CsZnAgS₂
Band-gap energy: 2.12 eV

zirconium monogermanide
Band-gap energy: 0 eV